| Compound | Eg (eV) |
|---|---|
| strontium bismuth niobate | 3.43 |
| PbBi2Se4 | 0.32 |
| BaZr0.9999Bi0.0001O3 | 4.9 |
| Pb7Bi4Se13 | 0.29 |
| Cs3Bi0.96Sb1.04Br9 | 2.47 |
| bismuth nickel oxide (BiNiO3) | 1.1 |